Zn0.9Ge0.9Ga0.2N2
Forbidden gap: 3.05 eV

RuGa2
Forbidden gap: 0.42 eV